Values from experiment

Au (Fm-3m, surface, fcc) by measurement -> work function 5.3 eV